Gap
- Bi₂FeCrO₆: 1.5 eV
- CrNbO₄: 2.39 eV